The band gap of Cr3Ge is 0 eV, as it is metallic.

Ag4Ge is a metallic conductor, and has no band gap.

GeFe2O4 is known to have a band gap of 2.3 eV.

YFe2Ge2 is a metallic conductor, and has no band gap.

For Cu0.645Ga0.615Ge0.38S2, $E_g$ = 2.28 eV.

The band gap of Nd4(GeS4)3 is 2.62 eV.